Some typical values of the band gap are 0 eV for TiTe2, 1.2 eV for Ce2Te3, 0 eV for Pd1.5Te2 and 1.72 eV for MnCd4Te5.